| Compound | Eg (eV) |
|---|---|
| Ag3SbS3 | 1.8 |
| CsEuAsS3 | 2.0 |
| Ta2NiS5 | 0.27 |
| Rb2Hg3Sn2S8 | 2.4 |